InTe ($E_g$ = 0.22 eV) is a narrow-gap material. $E_g$(CsInSe2) = 2.81 eV. With a band gap of 1.9 eV, InS is a semiconductor. The band gap in In4Te3 amounts to 0.48 eV. InAs ($E_g$ = 0.36 eV) is a narrow-gap material. For Ce2CoIn8, the band gap is zero.